The bandgap is 2.33 eV for Al0.44In0.56P, 0.41 eV for In0.99Ga0.01As, 0.98 eV for IrSb₂ and 1.49 eV for IrI₃.